The accepted value for the bandgap of AgGaGe₂Se₆ is about 2.15 eV. Another example is CuSbPbS1.5Se1.5, with a bandgap of approximately 1.06 eV. What is the bandgap of ThAsSe? It has none, as it is a metal. AgInSnSe₄ is a semiconductor whose bandgap is 0.94 eV. Take the bandgap of Ba3Sn0.87Bi2.13Se8 to be 0.79 eV. NaInS1.5Se0.5 is a semiconductor whose bandgap is 2.89 eV. The bandgap of Cs₂MgGe₃Se₈ is 2.04 eV. La₂SnSe₅ has a bandgap of 1.65 eV. It takes around 0.5 eV to lift an electron across the bandgap of CuCrSnSe₄. The bandgap of Bi₂TeSe₂ is 0.25 eV.